Laboratory data

- LaCrSb3 (Pbcm): Ferromagnetic Curie temperature of single-crystal LaCrSb3 with V on 6% of the Cr sites (133 K without V): value (measured) 98 K
- CrB2 (P6/mmm): Antiferromagnetic Neel temperature of CrB2 grown from boron-rich feed (nominal B/Cr = 2.05, end of ingot; actual defect type and content not measured). Stoichiometric feed gave 86.1 to 88.6 K, with no clear trend in boron content: value (measured) 87.3 K